Table 9. Bandgap of some solids
Material	E_g (eV)
BaHgSe₂	1.56
BaZr0.8Sn0.2O3	4.5
K₂BaP₂S₆	4.1
BaFe₂(PO₄)₂	1.5
Ba₃SnSb₂Se₈	0.97
BYNO (Ba₂YNbO₆)	3.8